Experimental results

compound	unit cell (lab-measured)
MgCu2V2O8 (P21/c, powder, monoclinic, MgCu2V2O8 type)	a = 6.444 Å, b = 8.299 Å, c = 11.484 Å
Zr0.9402Y0.0582Sn0.0016O1.971 (P42/nmc)	c = 5.162 Å
CaMnSb2 (Pnma, orthorhombic, SrMnSb2-type)	a = 22.09 Å, b = 4.32 Å, c = 4.35 Å
Ag2F3 (Pnma, powder, orthorhombic KAgF3-type distorted perovskite, Pnma setting)	a = 6.536 Å, b = 7.557 Å, c = 5.846 Å
C8H5NO8U (C2/c, 298 K)	11.72 Å³ per atom
Ti1.02C0.49N0.48Zn0.01 (Fm-3m)	a = 4.285 Å
AgHgSBr (Pmma)	a = 9.648 Å, b = 4.661 Å, c = 9.426 Å, 26.49 Å³ per atom
C8H8Cl2N4Pd (P-1, 150 K)	11.57 Å³ per atom
LuMnSi (Pnma)	a = 6.82 Å, b = 3.962 Å, c = 7.839 Å, 17.65 Å³ per atom
MnBi2Se4 (R-3m, film, 20 layers)	a = 4 Å
La3Sn7 (Cmmm, polycrystal)	a = 4.578 Å, b = 26.284 Å, c = 4.68 Å
In3Ni2 (P-3m1)	a = 4.39 Å